{"formula": "Ag0.8Ga0.2 (P63/mmc)", "source": "experimental", "unit cell": "a = 2.882 Å, c = 4.696 Å"}
{"formula": "In1.88Sb0.112S3 (P-3m1)", "source": "experimental", "unit cell": "a = 3.831 Å, c = 9.049 Å"}
{"formula": "La4Se3O4 (Amm2)", "source": "experimental", "unit cell": "c = 13.165 Å"}
{"formula": "HgC2N4H4Cl2 (P21/c, 298 K)", "source": "experimental", "unit cell": "14.27 Å³ per atom"}